{"formula": "KNO3 (R3m, film): Upper temperature limit of ferroelectric order (phase III, R3m) in thin KNO3 films of unstated thickness: 403 K, 5 K above the bulk Curie temperature of 398 K", "source": "experimental", "value [K]": 403}
{"formula": "VO2 (P42/mnm, powder): Metal-insulator transition temperature (rutile to the distorted insulating phase) of VO2 with 6% of V replaced by Ru; about 340 K without Ru", "source": "experimental", "value [K]": 270}
{"formula": "CrTe (P63/mmc, nanostructure, 3 nm): Ferromagnetic Curie temperature of freestanding (0001) CrTe nanosheets mostly 2-4 nm thick; the bulk crystal gave about 343 K by the same method", "source": "experimental", "value [K]": 350}
{"formula": "SrMnO3 (P63/mmc, 4-layer polytype, powder): Néel temperature (antiferromagnetic order) of 4H Sr0.5Ba0.5MnO3, in which 50% of the Sr is replaced by Ba", "source": "experimental", "value [K]": 250}
{"formula": "NbSe2 (P63/mmc): Superconducting transition temperature of 2H-NbSe2 holding 400-700 ppm iodine from vapour growth (present as iodide, lattice site not determined), mean of four crystals, against 7.07 K for the four best crystals grown without iodine", "source": "experimental", "value [K]": 7.2}
{"formula": "CeIn5Rh (P4/mmm): Néel temperature of the commensurate (1/2, 1/2, 1/2) antiferromagnetic order with 60% of Rh replaced by Co (3.8 K, incommensurate, undoped)", "source": "experimental", "value [K]": 2.8}
{"formula": "SbSI (Pnma): Ferroelectric Curie temperature of As0.1Sb0.9SI, in which As replaces 10% of the antimony (not sulfur); lowered from 295 K in undoped SbSI", "source": "experimental", "value [K]": 243}
{"formula": "GeRu (P213): Magnetic ordering temperature (ferromagnetic or helimagnetic order) of RuGe with 3.8% of the Ru replaced by Co; undoped RuGe is diamagnetic and does not order", "source": "experimental", "value [K]": 6.5}
{"formula": "Ca(FeAs)2 (I4/mmm): Tetragonal-orthorhombic structural transition temperature, on warming, of CaFe2-xNixAs2 with x = 0.015 (0.75% of Fe replaced by Ni); 172 K when undoped", "source": "experimental", "value [K]": 151}
{"formula": "MnNi (Pm-3m, polycrystal): Martensite start temperature Ms (cubic B2 to tetragonal L1_0 on cooling) with 10% of the Mn replaced by Al (Ni50Mn45Al5), down from 970 K in undoped NiMn", "source": "experimental", "value [K]": 790}
{"formula": "SrTiO3 (Pm-3m): Antiferrodistortive (octahedral tilt) ordering temperature, cubic to tetragonal on cooling, with 1.5% of the Sr replaced by Ca; it rises with Ca content", "source": "experimental", "value [K]": 165}
{"formula": "CrF3 (R-3c): Magnetic ordering temperature of CrF3 (paramagnetic above, antiferromagnetic nearest-neighbour order of the Cr spins below), taken as the maximum of the upper heat-capacity peak", "source": "experimental", "value [K]": 69.8}
{"formula": "TbAl2 (Fd-3m, polycrystal): Temperature of the peak in magnetic entropy change (field changes up to 2 T; not a zero-field freezing temperature), which the authors associate with the spin-glass to paramagnet transition, in Tb0.25Y0.75Al2 (75% of the Tb replaced by Y); it falls as Y is added", "source": "experimental", "value [K]": 14}
{"formula": "V (Im-3m): Melting temperature of bcc vanadium under a static pressure of 32 GPa (onset of melting on heating; 2183 K at ambient pressure)", "source": "experimental", "value [K]": 2930}
{"formula": "PbO (Pbcm, powder): Temperature of the reversible transition between P4/nmm PbO (litharge, stable below) and Pbcm PbO (massicot, stable above), from the measured pressure-temperature boundary extrapolated to ambient pressure", "source": "experimental", "value [K]": 816}
{"formula": "Mn3GaN (Pm-3m): Width of the temperature window in which undoped Mn3GaN contracts on heating (x = 0, the reference of the series Mn3Ga1-xFexN)", "source": "experimental", "value [K]": 22}